The bandgap in HgI₂ (tetragonal) amounts to about 2.13 eV. HgCl₂ possesses a bandgap of 4.4 eV. MnHg has a bandgap of 0 eV. It is a metal. HgIn₂Se₄ is a semiconductor whose bandgap is 1.45 eV. Hg₃S₂Cl₂ exhibits a bandgap of around 2.56 eV. What is the bandgap of Li₂HgGeSe₄? It is 2.27 eV. In1.6Ga0.4HgSe4 exhibits a bandgap of approximately 1.69 eV. For HgMg₂, the bandgap is zero. How wide is the bandgap in HgCr₂S₄? It's 1.4 eV. The conduction band of HgBr₂ lies around 3.6 eV above its valence band.